YbNiSn is a metal (Eg = 0 eV). Eg(Ga2Sn2S5) = 2.14 eV. The band gap of Sn2SbS1.5Se0.5I3 (1.55 eV) is narrower than that of Ba2SnSe3F2 (2.49 eV). Na4SnS4 is known to have a band gap of 3.25 eV. Cu2BaSnSeS3 (Eg = 1.8 eV) is a semiconductor.